CePt5 is a metallic conductor, and has no band gap.

For CeZn3P3, Eg = 0.37 eV.

What is the band gap of CeAgSb2? It has none, as it is a metal.

The band gap of Ce2O3 is 2.4 eV.